Table 7. Band gap of some solids
Material	$E_g$ (eV)
NaAsSe2	1.87
Na4MgSi2Se6	2.85
NaInS1.5Se0.5	2.89
NaAsS2	2.23